It takes approximately 2.0 eV to lift an electron across the band gap of K₂EuSiSe₅.

Take the band gap of KBiO₃ to be about 2.04 eV.

The accepted value for the band gap of K₂HgSnSe₄ is 2.01 eV.

K₃Ta₂S₁₁ exhibits a band gap of 2.21 eV.

For K₂Cd₂Te₃, the band gap is around 1.93 eV.

K₂Ti₆O₁₃ is a wide-gap material with a band gap of 3.5 eV.

KGaGeSe₄ has a band gap of 2.32 eV.

KY(WO₄)₂ has a band gap of 4.3 eV.

For K₃Sb (α), the band gap is 1.1 eV.

Consider KGaSnS₄, which has a band gap of approximately 2.1 eV.